| Compound | $E_g$ (eV) |
|---|---|
| B12As2 | 3.47 |
| BN (hexagonal) | 5.96 |
| B4C | 2.09 |
| TaB | 0 |
| B2OsSc | 0 |
| Ga0.995B0.005Se | 1.96 |